Measured properties

HfTe5 (Cmcm, along b, 295 K) by measurement -> thermal conductivity 0.41 W/(m K)
CuGaS2 (I-42d, 295 K) by measurement -> thermal conductivity 9.3 W/(m K)
BaCd2As2 (P-3m1, polycrystal, 295 K) by measurement -> thermal conductivity 2.83 W/(m K)
CuIn0.6Al0.4Te2 (I-42d, subtracted, 300 K) by measurement -> thermal conductivity 1.8 W/(m K)